Barium zirconium sulfide (BaZrS3) is a semiconductor with a band gap of 1.81 eV. Iron germanium sulfide is known to have a band gap of around 1.36 eV.